Experimental results

composition	unit cell (measured)
Fe2As2H2PbO10 (C2/m)	a = 9.07 Å, b = 6.29 Å, c = 7.56 Å
Ba3TaFe3Si2O14 (P321, powder, 295 K)	a = 8.52 Å, c = 5.24 Å